LuCo₂ has a gap of 0 eV. It is a metal.

Co(SiP)₃ has a gap of about 1.46 eV.

For cobalt metal, the gap is zero.

Ba₂CoO₂Ag₂Se₂ has a 1.49 eV gap.

For Ba₂B₅O₉Cl, the gap is approximately 6.56 eV.

Eg(muriate of potash (KCl)) = 8.5 eV.

Hg₄BiS₂Cl₅ exhibits a gap of around 2.52 eV.

The gap of CsSnCl0.3Br2.7 (1.87 eV) is narrower than that of Cs2SnI0.43Cl5.57 (3.32 eV).

For C₁₆H₂₄Br₂Cl₂CuN₂, Eg = 2.09 eV.